Experimental results

composition, source, unit cell
"ErMn2Ge2 (I4/mmm, powder, 293 K)", lab-measured, "a = 3.948 Å, c = 10.791 Å"
"H2C3S2 (P21/c, 150 K)", lab-measured, 13.96 Å³ per atom
ZrAl3 (Pm-3m), lab-measured, a = 4.08 Å
Li6Zr2O7 (C2/c), lab-measured, a = 10.445 Å
"FeO (R-3m, 8 K)", lab-measured, "a = 3.038 Å, c = 7.559 Å, 10.07 Å³ per atom"
"Pd0.5Fe0.5 (Fm-3m, nanostructure)", lab-measured, a = 3.817 Å
"Tl2CdGeTe4 (I-42m, 175 K)", lab-measured, "a = 8.383 Å, c = 7.077 Å, 31.08 Å³ per atom"
Tm12Fe2.55Pb2.45 (I4/mmm), lab-measured, "a = 9.639 Å, c = 9.329 Å"
"LuH2 (Fm-3m, powder, face-centred cubic (fluorite type))", lab-measured, a = 5.036 Å
NdFeSi2 (Cmcm), lab-measured, "a = 4.072 Å, b = 16.896 Å, c = 3.996 Å, 17.18 Å³ per atom"
BaNdCo2O5 (Pmmm), lab-measured, "a = 3.931 Å, b = 3.962 Å, c = 7.534 Å, 13.04 Å³ per atom"
"CuB2S4O16 (P21/c, 300 K)", lab-measured, 11.55 Å³ per atom